The forbidden gap of LaPd2As2 is 0 eV, as it is metallic.

The forbidden gap is 2.1 eV in As2Se3, against 2.0 eV in RbEuAsS3.

The forbidden gap of Ar is 14.2 eV.

Am is a metallic conductor, and has no forbidden gap.

AlNb2 is a metal (E_g = 0 eV).